CuTeBr is known to have a band gap of 1.4 eV.

Cd0.277Hg0.723Te is a narrow-gap material. Its band gap is 0.2 eV.

The conduction band of ThTeO lies about 1.45 eV above its valence band.

Tellurium(IV) oxide (TeO2) has a 3.8 eV band gap.